The band gap is 1.7 eV in bismuth triiodide, against 0.1 eV in BiBr0.5I0.5. The accepted value for the band gap of bismuth(I) iodide is 0.14 eV. Potassium iodate has a band gap of about 4.02 eV. The band gap of Mo6Te6I2 is 0 eV, as it is metallic. Ce3I(SiS4)2 has a band gap of around 2.92 eV.